The band gap of Pt0.5Ni0.5 is 0 eV, as it is metallic.

The accepted value for the band gap of La₂MnNiO₆ is 1.4 eV.

For LaNi₂, the band gap is zero.

Y₂NiMnO₆ is a semiconductor whose band gap is approximately 1.68 eV.

Another example is Ni₃(PO₄)₂, with a band gap of about 4.74 eV.

Ni₂P is metallic, so its band gap is 0 eV.

For Ne, Eg = 21.58 eV.

NdInO₃ exhibits a band gap of 4.13 eV.

Nd has no band gap: it is a metal.

The band gap of NdNiO₃ is about 0.2 eV.